SnS1.25Se0.75 is a semiconductor whose forbidden gap is 1.71 eV. Se (hexagonal) exhibits a forbidden gap of 1.8 eV. It takes 0.95 eV to lift an electron across the forbidden gap of AgBiSeO. Eg(BaSe3) = 1.6 eV.